Tl2In2SeS3
Band gap: 2.19 eV

SnS0.3Se0.7
Band gap: 0.91 eV

K2ZnSe2
Band gap: 3.4 eV

KHfCuSe3
Band gap: 1.3 eV